| Crystal | Eg (eV) |
|---|---|
| BaZrO3 | 5.3 |
| Sr2InSbO6 | 4.2 |
| Tl2Mn2O7 | 1.6 |
| Cd2GeO4 | 3.15 |